- Ca2Fe2O5 (Pnma, 300 K): unit cell (experimental) a = 5.442 Å, b = 14.785 Å, c = 5.611 Å, 12.54 Å³ per atom
- Li2Pd3B (P4332): unit cell (experimental) a = 6.753 Å
- LiIr (P-6m2): unit cell (experimental) a = 2.649 Å, c = 4.397 Å, 13.36 Å³ per atom
- KMnF3 (Pm-3m): unit cell (experimental) a = 4.186 Å
- CuCo2S3.4Se0.6 (Fd-3m, 295 K): unit cell (experimental) a = 9.543 Å
- FeN2TeS2Cl5 (P21/c): unit cell (experimental) 25.73 Å³ per atom
- EuAgBi (P63/mmc): unit cell (experimental) a = 4.877 Å, c = 8.139 Å
- H4C5O2 (Pna21, 150 K): unit cell (experimental) a = 19.263 Å, b = 3.886 Å, c = 5.902 Å, 10.04 Å³ per atom
- BiIO (P4/nmm, powder, 295 K): unit cell (experimental) a = 3.99 Å, c = 9.21 Å
- MnCuO2 (P-1, powder, 4 K): unit cell (experimental) b = 3.132 Å
- Ti2CuSb3 (P-4m2): unit cell (experimental) a = 3.924 Å, c = 8.645 Å, 22.18 Å³ per atom
- Li2Pd (P6/mmm): unit cell (experimental) a = 4.222 Å, c = 2.724 Å, 14.02 Å³ per atom
- MgTePb2O6 (Fm-3m): unit cell (experimental) a = 7.998 Å, 12.79 Å³ per atom
- H2C2O (P21, 262 K): unit cell (experimental) 10.73 Å³ per atom
- RbAuCl4 (C2/c): unit cell (experimental) b = 5.902 Å
- C19H20INO3 (P1, 100 K): unit cell (experimental) 10.02 Å³ per atom